compound & method & thermal conductivity [W/(m K)] \\
\hline
Pb0.5Sn0.5Te0.6Se0.4 (Fm-3m, subtracted, 295 K) & experiment & 0.5 \\
ZnCO3 (R-3c, polycrystal, 99% dense, 308 K) & experiment & 3.31 \\
KBF4 (Pnma, polycrystal, 95% dense, 295 K) & experiment & 0.55 \\
CsBr (Pm-3m, 300 K) & experiment & 0.94 \\
KCl (Fm-3m, 295 K) & experiment & 6.7 \\
Pb0.6Sn0.4Te0.5Se0.5 (Fm-3m, subtracted, 295 K) & experiment & 0.52 \\
Cr2O3 (R-3c, 300 K) & experiment & 13 \\